Take the gap of Li0.02Mg0.99Zr0.99N2 to be approximately 2.0 eV. What is the gap of Mg2Ge0.6Si0.4? It is about 0.75 eV. MgO (Eg = 7.8 eV) is an insulator. LaMgNi4 is a metal, with no gap. MgAl2S4 (Eg = 4.14 eV) is a wide-gap material. Li2MgGeO4 (Eg = 5.47 eV) is an insulator.